Gap
- GaAs0.5Sb0.5: 0.81 eV
- Cu2Ga4Te7: 1.04 eV
- Ga0.938In0.062As0.059Sb0.941: 0.64 eV
- Cu0.665Ga0.635Ge0.36S2: 2.28 eV
- lithium selenogallate (LiGaSe2): 3.57 eV
- BaGa2SnSe6: 1.95 eV
- Cu0.88Ga0.815Ge0.17S2: 2.15 eV
- Cu0.735Ga0.71Ge0.285S2: 2.11 eV
- cadmium selenogallate: 2.43 eV
- Ga4B2O9: 4.46 eV